Sodium hexatitanate is a wide-gap material. Its gap is approximately 3.5 eV.

It takes around 3.47 eV to lift an electron across the gap of Na6ZnS4.

The gap of sodium niobium oxide (NaNbO3) is about 3.4 eV.

Na2SrSnS4 is a wide-gap material. Its gap is 3.12 eV.